CsPbBr1.5Cl1.5 is a semiconductor whose band gap is about 2.72 eV.

Triniobium octachloride (Nb3Cl8) is a semiconductor with a band gap of around 1.12 eV.

CsPbBr2.1Cl0.9 possesses a band gap of 2.47 eV.

The valence and conduction bands of lead chloride fluoride are separated by 5.2 eV.